Consider Ge0.914Sn0.086, which has a band gap of 0.59 eV. The band gap of KGaSnS₄ is 2.1 eV. ZrNi₂Sn is a metal, with no band gap. Ba3Sn0.87Bi2.13Se8 has a band gap of 0.79 eV. E_g(Ba₂SnS₃F₂) = 3.21 eV. The valence and conduction bands of CsInSn₂Se₆ are separated by approximately 1.78 eV.